The valence and conduction bands of KHgSbSe3 are separated by around 1.85 eV. Another example is Bi0.3Sb1.7Te3, with a bandgap of about 0.2 eV. KSnSb (E_g = 0.54 eV) is a semiconductor. It takes around 1.0 eV to lift an electron across the bandgap of LaSbSe2O.